Researchers measured EuCdGeSe4 (Ama2) and found that its melting point is 1160 K.
Researchers measured HfRh (Pm-3m) and found that its melting point is 2450 K.
Researchers measured C18H10F3NO6S4 (P-1) and found that its melting point is 526 K.
Researchers measured Ca0.59Sr0.41F2 (Fm-3m) and found that its melting point is 1640 K.
When OsO4 (C2/c) is measured, the melting point is 313 K.
Researchers measured CuGd (Pm-3m) and found that its melting point is 1100 K.
Researchers measured Cu3AsS4 (Pmn21, powder) and found that its melting point is 965 K.
Researchers measured CaO (Fm-3m) and found that its melting point is 2890 K.